The band gap in AgH₃C₄IN amounts to 2.92 eV.

Cr₂₃C₆ is a metallic conductor, and has no band gap.